Measured properties

## CuAsF6 (R-3, powder)
Experimental results
unit cell: a = 5.13 Å, c = 13.87 Å

## Gd5Si2Ge2 (P21/c, monoclinic, c, setting, 300 K)
Experimental results
unit cell: c = 7.786 Å

## C9H7F2IN2 (C2/m, 296 K)
Experimental results
unit cell: 11.67 Å³ per atom

## CuAgO2 (R-3m)
Experimental results
unit cell: a = 3.039 Å, c = 18.59 Å, 12.39 Å³ per atom

## EuPO4 (P21/c)
Experimental results
unit cell: b = 6.862 Å

## Rb2BeF4 (Pnma)
Experimental results
unit cell: a = 7.66 Å, b = 5.85 Å, c = 10.13 Å, 16.21 Å³ per atom

## Pu3Pb (Pm-3m)
Experimental results
unit cell: a = 4.737 Å, 26.57 Å³ per atom

## TiO2 (P42/mnm)
Experimental results
unit cell: a = 4.594 Å, c = 2.959 Å, 10.41 Å³ per atom